Table 9. Band gap of some solids
Material	$E_g$ (eV)
Eu₂ZnGe₂S₆O	2.35
UPt₄Ge₁₂	0
Ge₂SeS	1.28
Ba1.8H2.6I	3.1
C₄H₈N₂O₃	4.95
Ba1.812H2.618Br	3.1